Consider Ba0.35Sr0.65Si2, which has a band gap of around 1.15 eV.

For SrP2, the band gap is 1.3 eV.

SrSnP has a band gap of 0 eV. It is a metal.

What is the band gap of BaSrInO3F? It is 4.08 eV.

Consider strontium monoaluminate (SrAl2O4), which has a band gap of about 6.5 eV.

Sr2FeGe2S6O is a semiconductor with a band gap of around 2.24 eV.

The band gap of SrMnGe2O6 is about 3.39 eV.

It takes around 1.9 eV to lift an electron across the band gap of SrCdGeSe4.

For SrBiClO2, the band gap is approximately 3.5 eV.

For strontium tetraborate (SrB4O7), the band gap is approximately 10.33 eV.